{"formula": "RbLiBr2 (Cmcm)", "source": "experimental", "unit cell": "a = 4.364 Å, b = 15.12 Å, c = 7.654 Å, 31.56 Å³ per atom"}
{"formula": "Li2ZrO3 (C2/c, powder)", "source": "experimental", "unit cell": "a = 5.427 Å, b = 9.031 Å, c = 5.423 Å"}
{"formula": "Sr2Bi2Se3O2 (P21/c, powder, 295 K)", "source": "experimental", "unit cell": "a = 9.5 Å, b = 4.085 Å, c = 13.437 Å"}
{"formula": "NaSi2H8O8 (Pbcn)", "source": "experimental", "unit cell": "a = 4.946 Å, b = 20.502 Å, c = 7.275 Å, 9.71 Å³ per atom"}
{"formula": "Y3ReB7 (Cmcm)", "source": "experimental", "unit cell": "a = 3.525 Å, b = 15.8 Å, c = 9.366 Å, 11.86 Å³ per atom"}
{"formula": "BaTiO3 (P4mm, powder, tetragonal perovskite)", "source": "experimental", "unit cell": "a = 3.995 Å, c = 4.033 Å"}
{"formula": "Rb7Mn12Sb12 (C2/m, 173 K)", "source": "experimental", "unit cell": "30.92 Å³ per atom"}
{"formula": "C7H7BrN2O (P21, 150 K)", "source": "experimental", "unit cell": "10.89 Å³ per atom"}
{"formula": "CrPbO4 (P21/c)", "source": "experimental", "unit cell": "14.67 Å³ per atom"}
{"formula": "RbGdP4O12 (P21/c, 298 K)", "source": "experimental", "unit cell": "13.69 Å³ per atom"}
{"formula": "SrFe0.9Mo0.1O2.92 (Pm-3m, 295 K)", "source": "experimental", "unit cell": "a = 3.882 Å"}
{"formula": "K3AlP2 (P-1)", "source": "experimental", "unit cell": "a = 8.871 Å, b = 11.879 Å, c = 15.28 Å"}
{"formula": "Zr0.9Ce0.1SiO4 (I41/amd)", "source": "experimental", "unit cell": "a = 6.645 Å, c = 6.024 Å"}
{"formula": "Ru0.405Rh0.595 (P63/mmc)", "source": "experimental", "unit cell": "a = 2.712 Å, c = 4.323 Å"}
{"formula": "Ce2SbO2 (I4/mmm)", "source": "experimental", "unit cell": "a = 4.012 Å, c = 13.697 Å, 22.05 Å³ per atom"}
{"formula": "LaPO4 (P21/c)", "source": "experimental", "unit cell": "12.79 Å³ per atom"}
{"formula": "Sr3AlAs3 (Cmce, 200 K)", "source": "experimental", "unit cell": "c = 12.687 Å"}
{"formula": "CHO2N (P-1)", "source": "experimental", "unit cell": "10.70 Å³ per atom"}
{"formula": "PuP (Fm-3m)", "source": "experimental", "unit cell": "a = 5.664 Å"}
{"formula": "H5C5N2Cl (P21/c, 298 K)", "source": "experimental", "unit cell": "11.54 Å³ per atom"}
{"formula": "Zr0.96V0.04B2 (P6/mmm)", "source": "experimental", "unit cell": "a = 3.164 Å, c = 3.524 Å"}
{"formula": "SmMgGa (P-62m)", "source": "experimental", "unit cell": "a = 7.376 Å, c = 4.475 Å, 23.43 Å³ per atom"}
{"formula": "PuCo2 (Fd-3m)", "source": "experimental", "unit cell": "a = 7.042 Å, 14.55 Å³ per atom"}
{"formula": "C8H7IO2Ru (P-1, 150 K)", "source": "experimental", "unit cell": "a = 6.964 Å, b = 7.474 Å, c = 10.068 Å"}